| Compound | Band gap (eV) |
|---|---|
| U3Si2 | 0 |
| Ag2CdSiS4 | 2.56 |